Laboratory data

In the laboratory, BaMnSbF (P4/nmm, powder) shows a unit cell of a = 4.479 Å, c = 9.83 Å.

In the laboratory, NdPtMg (P-62m) shows a unit cell of a = 7.488 Å, c = 4.115 Å.

In the laboratory, ThTe2WO9 (I41/a, 293 K) shows a unit cell of a = 19.482 Å, c = 7.743 Å, 14.13 Å³ per atom.

In the laboratory, KClF4 (I4/mcm, 100 K) shows a unit cell of a = 6.037 Å, c = 10.757 Å.

According to lab measurements, C9H14NCdBr2Cl (Cc, powder, monoclinic ferroelectric, 1D chains, 300 K) has a unit cell of b = 14.716 Å, c = 7.385 Å.

In the laboratory, ZnSiO3 (C2/c) shows a unit cell of 11.05 Å³ per atom.

According to lab measurements, KF (Fm-3m) has a unit cell of a = 5.344 Å, 19.07 Å³ per atom.

In the laboratory, Sr2MnO2Cu1.5S2 (I4/mmm) shows a unit cell of a = 4.012 Å, c = 17.192 Å.

According to lab measurements, CaPH5O6 (Cc, 175 K) has a unit cell of 9.38 Å³ per atom.

In the laboratory, GeBi4Te7 (P-3m1, powder) shows a unit cell of a = 4.356 Å, c = 23.928 Å.

According to lab measurements, RbCu3S2 (C2/m, 294 K) has a unit cell of a = 14.813 Å, b = 3.941 Å, c = 8.364 Å.

In the laboratory, CsTi2SiH3O8 (Cccm) shows a unit cell of a = 15.605 Å, b = 15.605 Å, c = 11.88 Å, 12.05 Å³ per atom.